Measured properties

When C8H7BrO2 (P-1, 173 K) is measured, the unit cell is 10.70 Å³ per atom.
Researchers measured BH4C6SeN2Cl3 (C2/m, 296 K) and found that its unit cell is 14.43 Å³ per atom.
Researchers measured K5CuAs2 (P63/mmc) and found that its unit cell is c = 18.771 Å.
When Eu0.6Sr0.4MnO3 (Pnma, ceramic, orthorhombic perovskite, Pbnm setting) is measured, the unit cell is a = 5.442 Å, b = 5.433 Å, c = 7.664 Å.
Researchers measured NdSi2Rh2 (I4/mmm) and found that its unit cell is a = 4.049 Å, c = 10.12 Å, 16.59 Å³ per atom.
When TbVO4 (I41/amd) is measured, the unit cell is a = 7.177 Å, c = 6.329 Å, 13.58 Å³ per atom.
Researchers measured Bi0.35Y0.65VO4 (I41/amd, 295 K) and found that its unit cell is a = 7.175 Å, c = 6.347 Å.
Researchers measured CdO (Fm-3m) and found that its unit cell is a = 4.696 Å, 12.95 Å³ per atom.
Researchers measured C7H8Cl2HgN4 (P21/m, powder, monoclinic 1D coordination chain, 298 K) and found that its unit cell is a = 8.348 Å, b = 9.431 Å, c = 6.864 Å.
Researchers measured CdAu2F8 (P4/mcc) and found that its unit cell is a = 5.75 Å, c = 10.348 Å, 15.55 Å³ per atom.
When Bi2P4O13 (C2/c) is measured, the unit cell is 13.81 Å³ per atom.
When SrTeO3 (P21/c, powder, 293 K) is measured, the unit cell is a = 6.776 Å, b = 7.219 Å, c = 8.677 Å.
Researchers measured IrW (Pmma) and found that its unit cell is a = 4.452 Å, b = 2.76 Å, c = 4.811 Å.
When ZnSnAs2 (F-43m) is measured, the unit cell is a = 5.851 Å.
Researchers measured Zr3Sb (I-4, polycrystal) and found that its unit cell is a = 11.335 Å, c = 5.683 Å.
When Rb2IrCl6 (Fm-3m, powder) is measured, the unit cell is a = 9.916 Å.